La₂Mn₂Se₂O₃ is a semiconductor. Its bandgap is 1.38 eV. The bandgap of LaOBiS₂ is about 1.0 eV. Y₂InSbO₇ is a semiconductor. Its bandgap is around 2.62 eV. Ba₅(BO₃)₃F exhibits a bandgap of around 5.3 eV.